Experimental results

formula	unit cell (experimental)
BaTiO3 (Amm2)	a = 3.986 Å, b = 5.674 Å, c = 5.69 Å, 12.87 Å³ per atom
H7C6NO2 (P21/c, 200 K)	9.31 Å³ per atom
BaCO3 (Pnma, 298 K)	a = 6.436 Å, b = 5.31 Å, c = 8.912 Å, 15.23 Å³ per atom
Na5Hf2F13 (C2/m, 293 K)	13.40 Å³ per atom
Mn2.5Fe0.5Si0.5P0.5 (P6/mmm, hexagonal, 300 K)	a = 8.83 Å, c = 10.89 Å
Fe0.9Ni2.1(PO4)2 (P21/c, 295 K)	b = 4.707 Å
HoCuAs2 (P4/nmm, powder)	c = 9.804 Å
Zn13Fe (C2/m, powder)	b = 7.605 Å, c = 5.074 Å
NaVO2 (R-3m, powder, 100 K)	a = 2.996 Å, c = 16.1 Å
Na3GaP2 (Ibam, 150 K)	a = 6.728 Å, b = 13.081 Å
Ge1.955Sb1.865Te4.748Pb0.432 (P-3m1, film)	a = 4.272 Å
BaZn2Ge2 (I4/mmm, powder)	a = 4.533 Å, c = 10.583 Å
GaC6P5Cl5F5 (P21, 153 K)	19.26 Å³ per atom
Bi2O3 (P-4b2)	a = 7.743 Å, c = 5.63 Å, 16.88 Å³ per atom
BaNa2Al4Si4O16 (Iba2)	a = 8.54 Å, b = 10.013 Å, c = 16.79 Å, 13.29 Å³ per atom
GdCu(WO4)2 (P-1)	c = 7.344 Å
CH (P21/c, 296 K)	8.51 Å³ per atom
CaH12CO9 (C2/c)	8.26 Å³ per atom
TbZrSb (I4/mmm, powder)	a = 4.251 Å
FeH20S2N2O14 (P21/c)	9.03 Å³ per atom
AlH11SO10 (P21/c)	9.09 Å³ per atom
RuSb2Te (Im-3)	a = 9.268 Å
TaS2 (P63/mmc)	a = 3.316 Å, c = 12.07 Å
CsCuS6 (P-1)	25.24 Å³ per atom
UPd2Si2 (I4/mmm)	c = 10.046 Å
Sr2VFeAsO3 (P4/nmm)	c = 15.673 Å
CsHg(NO2)3 (R3, powder)	a = 7.83 Å
YFe3.08Al8.92 (I4/mmm)	a = 8.823 Å, c = 5.063 Å
CaCO3 (R-3c)	a = 4.991 Å, c = 16.972 Å, 12.20 Å³ per atom
SnH8C6N2O6 (P-1, 150 K)	11.00 Å³ per atom
DySF (P4/nmm)	a = 3.785 Å
H11C5N (P21/c, 150 K)	8.03 Å³ per atom